How wide is the band gap in Ba2LaBiO6? It's 1.6 eV. The band gap of BiRh is 0 eV, as it is metallic. Barium bismuth titanate (BaBi4Ti4O15) exhibits a band gap of 3.3 eV. Bismuth(III) sulfide (Bi2S3) is a semiconductor with a band gap of 1.3 eV.